Band gap
- CuTlTe2: 0.9 eV
- MnCuSb: 0 eV
- CuAlGeSe4: 2.25 eV
- Cu2.06Zn1.02Ge0.57Si0.41Se4: 1.54 eV
- CuTe2Br: 1.2 eV
- CeCuAl3: 0 eV
- CuGa3Se5: 1.82 eV
- CuBiS2: 1.65 eV
- Cu1.10Ga1.09Ge0.91S4: 2.49 eV
- LaCuOTe: 2.31 eV